Measured properties

As measured, Ta6S (P-1) is found to have a unit cell of 17.26 Å³ per atom.
As measured, Ir0.80Re0.20 (Fm-3m) is found to have a unit cell of a = 3.845 Å.
C12H10Cl2HgN2O4 (P-1, 298 K) was studied experimentally, and its unit cell equals a = 3.83 Å, b = 6.563 Å, c = 14.583 Å.
As measured, TeAuBr8 (P-1) is found to have a unit cell of 33.77 Å³ per atom.
ZnTeO3 (Pbca) was studied experimentally, and its unit cell equals a = 6.38 Å, b = 12.32 Å, c = 7.36 Å, 14.46 Å³ per atom.
As measured, C26H8F4N4S2 (P21/c) is found to have a unit cell of a = 7.963 Å, b = 7.062 Å, c = 19.111 Å.
SrCeI4 (C2/c) was studied experimentally, and its unit cell equals c = 7.358 Å.
CaMn2Be3Si3O12 (P21/c) was studied experimentally, and its unit cell equals 10.32 Å³ per atom.
LiMoF6 (R-3, powder) was studied experimentally, and its unit cell equals a = 5.19 Å, c = 13.585 Å.
Ba4Ga2O7 (P21/c) was studied experimentally, and its unit cell equals 17.47 Å³ per atom.
As measured, B2O3 (Cmc21) is found to have a unit cell of b = 4.613 Å.
As measured, MgSe (Fm-3m, powder) is found to have a unit cell of a = 5.463 Å.
As measured, Dy3Co2.2Si1.8 (Cmcm) is found to have a unit cell of a = 4.083 Å, b = 10.19 Å, c = 12.691 Å.
As measured, H4NClO4 (Pnma) is found to have a unit cell of a = 9.231 Å, b = 5.813 Å.
NaV2O5 (Pmmn) was studied experimentally, and its unit cell equals a = 3.61 Å.
U3Si2 (P4/mbm, powder) was studied experimentally, and its unit cell equals a = 7.321 Å, c = 3.894 Å.
As measured, PH7C3N4F6 (P21/c, 173 K) is found to have a unit cell of 10.09 Å³ per atom.
As measured, TaCl5 (C2/m, 193 K) is found to have a unit cell of 26.38 Å³ per atom.
As measured, GaS (P63/mmc) is found to have a unit cell of c = 15.44 Å.
As measured, Ca2GeN2 (P42/mbc) is found to have a unit cell of a = 11.2 Å, c = 5.048 Å.
CP3N2Cl13 (P21, 90 K) was studied experimentally, and its unit cell equals 23.62 Å³ per atom.
Mn7SiO12 (I41/acd) was studied experimentally, and its unit cell equals a = 9.408 Å, c = 18.668 Å, 10.33 Å³ per atom.
Tl2Sn(AsS3)2 (P-3, 293 K) was studied experimentally, and its unit cell equals c = 7.187 Å.
As measured, Cd3Te1.95Se1.05 (F-43m) is found to have a unit cell of a = 6.332 Å.
As measured, H2C3Br (P212121, 260 K) is found to have a unit cell of a = 4.126 Å, b = 12.95 Å, c = 26.257 Å, 14.62 Å³ per atom.
C14H8F16I2N2 (P-1, 90 K) was studied experimentally, and its unit cell equals a = 5.335 Å, b = 7.392 Å, c = 14.682 Å.
As measured, K2CN2 (C2/m, powder) is found to have a unit cell of a = 5.788 Å, b = 5.703 Å, c = 5.786 Å.
C9H10 (P21/c, 180 K) was studied experimentally, and its unit cell equals 9.43 Å³ per atom.
As measured, K2Th3MgMo8O32 (C2/c, 293 K) is found to have a unit cell of 17.14 Å³ per atom.
As measured, NaIO3 (Pnma, 293 K) is found to have a unit cell of c = 5.75 Å.
In2VO5 (Pnma, powder, orthorhombic, 290 K) was studied experimentally, and its unit cell equals a = 7.226 Å, b = 3.466 Å, c = 14.825 Å.
Cs3Bi7Se12 (Cm, 293 K) was studied experimentally, and its unit cell equals 33.29 Å³ per atom.